Reported measurements

Ir (Fm-3m, film): Saturation magnetization of the magnetically active part of the Co layers (excluding a 0.4 nm dead thickness per layer) in sputtered [Ir 0.6 nm/Co t/Ir 0.6 nm]x3 multilayers, from the slope of moment per area against Co thickness t at fixed Ir thickness; close to that of bulk Co by measurement -> value 1440 kA/m